Table 7. Bandgap of some solids
Material	$E_g$ (eV)
Ta2Se	0
Li2HgSnSe4	1.93
BaGa2GeSe6	2.22
Ag8SiSe6	0.97
SnSe2	1.0
IrSe2	1.0
Zn0.92Cd0.08Se	2.61
HfSe2	1.13
Ba3SiSe5	2.58
KZrCuSe3	0.9